| Compound | Eg (eV) |
|---|---|
| Cs2SnCl4.86Br1.14 | 4.03 |
| CsI | 6.2 |
| Cs2Ga2Se5 | 2.08 |
| Cs5Cu3Cl6I2 | 3.74 |